Zn0.59Be0.41Se
Band gap: 3.64 eV

Be₁₃Eu
Band gap: 0 eV

NbBe₂
Band gap: 0 eV

Cd0.95Be0.05Te
Band gap: 1.64 eV

Cs3Bi0.8Sb1.2Br9
Band gap: 2.45 eV

LiBiO₃
Band gap: 1.63 eV

BiTeI
Band gap: 0.38 eV

AgBi₂
Band gap: 0 eV

AgBiSeO
Band gap: 0.95 eV

HgBi₂S₄
Band gap: 1.41 eV